What is the band gap of AlTh2? It has none, as it is a metal. Ir2Th is a metal, with no band gap. B4Rh4Th has no band gap: it is a metal. B2Ru3Th is a metallic conductor, and has no band gap. ThB is a metal, with no band gap. What is the band gap of Sn3Th? It has none, as it is a metal.